How wide is the forbidden gap in InI3 (P21/c)? It's approximately 2.71 eV.

How wide is the forbidden gap in In0.4Ga1.6HgSe4? It's about 1.99 eV.